Table 5. Forbidden gap of some solids
Material	E_g (eV)
K₂Ti₄O₉	3.54
K₂SiF₆	9.6
K0.8Fe1.6Se2	0.5
K₃Li₂Nb₅O₁₅	3.2
K₂Cd₂Te₃	1.93
K₂Sn₂S₈	2.16